The band gap of elemental uranium is 0 eV, as it is metallic.

Uranium dioxide (UO2) has a band gap of about 2.1 eV.

The valence and conduction bands of U3Bi4Ni3 are separated by approximately 0.1 eV.

UGa5Ni has no band gap: it is a metal.

The band gap of URhSi is 0 eV, as it is metallic.

UGa2 is a metal (E_g = 0 eV).

UPt has a band gap of 0 eV. It is a metal.

Pd2SnU2 is metallic, so its band gap is 0 eV.

What is the band gap of uranium diboride? It has none, as it is a metal.

For UCu2Ge2, the band gap is zero.